Another example is SmSF, with an energy gap of 2.53 eV. Take the energy gap of CaLa₂S₄ to be 2.7 eV. The accepted value for the energy gap of Ta₂NiS₅ is 0.27 eV. Cu0.675Ga0.62Ge0.365S2 has a 2.24 eV energy gap. SnP₂S₆ is a semiconductor whose energy gap is approximately 2.3 eV. The conduction band of HfS₂ lies about 1.96 eV above its valence band.